| formula | unit cell, measured |
|---|---|
| Pa3P4 (I-43d) | a = 8.242 Å, 20.00 Å³ per atom |
| Sr2CrOsO6 (R-3, powder, 2 K) | a = 5.518 Å, c = 13.445 Å |
| DyVO4 (I41/amd) | a = 7.135 Å, c = 6.288 Å, 13.34 Å³ per atom |
| CaMgB2O5 (P21/c) | 10.32 Å³ per atom |
| NdRuAsO (P4/nmm) | a = 4.079 Å |
| Fe1.131Ni0.819Co0.006P (P-62m) | a = 5.87 Å |
| VH9C3Se2NO7 (P21/c, 100 K) | 10.00 Å³ per atom |
| WF6 (Pnma) | a = 9.422 Å, b = 8.569 Å, c = 4.98 Å, 14.36 Å³ per atom |